Reported measurements

- MgNi3C (Pm-3m, powder): unit cell (measured) a = 3.81 Å
- PtBiSe (P213): unit cell (measured) a = 6.42 Å
- Cs2CuCl4 (Pnma): unit cell (measured) a = 9.77 Å, b = 7.61 Å, c = 12.38 Å, 32.9 Å³ per atom
- BaSiNi2 (Pmmn): unit cell (measured) a = 4.07 Å, b = 6.58 Å, c = 5.98 Å
- LaCo0.5Fe0.5O3 (R-3c): unit cell (measured) a = 5.49 Å, c = 13.28 Å
- UO3 (Pm-3m): unit cell (measured) a = 4.17 Å, 18.1 Å³ per atom
- LiGaSi2O6 (P21/c, 265 K): unit cell (measured) 10.1 Å³ per atom
- Na15Pb4 (I-43d): unit cell (measured) a = 13.29 Å, 30.9 Å³ per atom
- HoNi0.64Ge2 (Cmcm, 295 K): unit cell (measured) a = 4.09 Å, b = 16.29 Å, c = 4.03 Å
- Ba5Ta4O15 (P-3m1, powder): unit cell (measured) a = 5.79 Å, c = 11.8 Å
- Nd5Co21B4 (P6/mmm): unit cell (measured) a = 5.1 Å, c = 17.65 Å, 13.2 Å³ per atom
- Sc0.96Y0.04PO4 (I41/amd): unit cell (measured) a = 6.58 Å, c = 5.8 Å